formula	value (experimental) [muB]
Cr2F5 (C2/c, powder, 2 K): Magnitude of the ordered moment per Cr2+ ion (site 4b) in antiferromagnetic Cr2F5 at 2 K, lying mostly along a; the larger of the two refined moments is assigned to Cr2+	3.59
FePd (P4/mmm, powder): Ordered moment of one Fe atom in ferromagnetic L1_0 FePd (Fe spins parallel), from neutron diffraction at room temperature extrapolated to 0 K	3.01
SrFeO3 (Pm-3m): Spin moment of one Ni atom substituting for Fe in ferromagnetic cubic SrFe1-xNixO3, from magnetic circular dichroism sum rules (Fe carries 3.70 muB in the same measurement; x isn't stated, but the result is compared with x = 0.4)	1.26
Th(MnSi)2 (I4/mmm, 80 K): Ordered moment per Mn atom in ThMn2Si2 at 80 K, in its observed collinear antiferromagnetic order: ferromagnetic (001) Mn planes stacked up-down-up-down along c, with moments along c (a round figure, quoted jointly for ThMn2Si2, ThMn2Ge2 and CeMn2Si2)	2